For Ca5In2Sb6, the bandgap is 0.64 eV.

Cd0.5Ca0.5O ($E_g$ = 2.83 eV) is a semiconductor.

$E_g$(Ca(ZnSb)2) = 0.26 eV.

Consider Ca2Pb, which has a bandgap of 0.46 eV.